Table 1. Bandgap of some solids
Material	E_g (eV)
KAg₃Se₂	1.0
Cd₂P₂Se₆	2.28